Some typical values of the band-gap energy are 0 eV for Mn5Si3, 4.2 eV for MnC2(SN)2, 3.0 eV for manganese thiophosphate (MnPS3), 0 eV for IrMn3, 1.31 eV for manganese(II) metavanadate (MnV2O6) and 2.32 eV for Zn0.88Mn0.12Te.